K3Ta2AsS11
Forbidden gap: 2.21 eV

LaOs4As12
Forbidden gap: 0 eV

K3Sm(AsS4)2
Forbidden gap: 2.2 eV

GeAs2
Forbidden gap: 1.06 eV